| Compound | Eg (eV) |
|---|---|
| diindium trioxide (In₂O₃) | 2.8 |
| Gd₂TiZnO₆ | 3.8 |
| LaSO | 2.56 |
| Na₂La₂Ti₃O₁₀ | 3.5 |
| yttrium tantalate (YTaO₄) | 5.1 |
| barium orthoplumbate (Ba₂PbO₄) | 1.7 |